| compound | elastic constant C44 [GPa], experimental |
|---|---|
| Y2O3 (Ia-3, 295 K) | 74.6 |
| MgCO3 (R-3c) | 54.8 |
| NbV (Im-3m) | 32 |